composition, source, value [muB per Fe]
"FeSi (P213, film, 11 nm, (111) face, 7 K): Mean ferromagnetic moment per Fe (+0.4/-0.6) in the top 0.35 nm of an 11 nm FeSi(111) film capped with MgO, at 7 K in 1 T; the rest of the film carries no moment", measured, 2.1